Consider C24H56BiI9N4, which has a forbidden gap of 1.58 eV.

Take the forbidden gap of BiOBr to be approximately 2.75 eV.

How wide is the forbidden gap in Cs2BiAgBr6? It's around 2.19 eV.

U3Bi4Ni3 has a 0.1 eV forbidden gap.